Experimental results

Experiments find that Mo2Se3Te (P-6m2, 1 layer, photoluminescence peak) has an optical gap of 1.42 eV.

Experiment gives WS2 (R3m, film, 1 layer, micro-photoluminescence peak, 295 K) an optical gap of 1.95 eV.